Measured properties

- AgTe4Au (P2/c, 295 K): resistivity (experimental) 300 μΩ cm
- CuCo2S4 (Fd-3m, 295 K): resistivity (experimental) 400 μΩ cm
- Na1.01Al0.98Si0.99Ga0.014 (P4/nmm, along c, 300 K): resistivity (experimental) 19700 μΩ cm
- NiB (Cmcm, 295 K): resistivity (experimental) 50 μΩ cm
- Mn2AlB2 (Cmmm, polycrystal, 300 K): resistivity (experimental) 500 μΩ cm
- GdCo9Si4 (I4/mcm, polycrystal, 295 K): resistivity (experimental) 108 μΩ cm
- Y3Ni (Pnma, polycrystal, 300 K): resistivity (experimental) 244 μΩ cm
- TaP (I41md, in the basal plane, 300 K): resistivity (experimental) 77.98 μΩ cm
- Er (P63/mmc, along c, 295 K): resistivity (experimental) 60.3 μΩ cm
- NbAs (I41md, 300 K): resistivity (experimental) 35 μΩ cm
- ReO3 (Pm-3m, 300 K): resistivity (experimental) 6.95 μΩ cm
- Gd (P63/mmc, polycrystal, 295 K): resistivity (experimental) 131 μΩ cm
- Rb (Im-3m, polycrystal, 293 K): resistivity (experimental) 12.8 μΩ cm
- V (Im-3m, polycrystal, 293 K): resistivity (experimental) 19.7 μΩ cm
- Be (P63/mmc, polycrystal, 293 K): resistivity (experimental) 3.56 μΩ cm
- YV4(CuO4)3 (Im-3, polycrystal, 300 K): resistivity (experimental) 1170 μΩ cm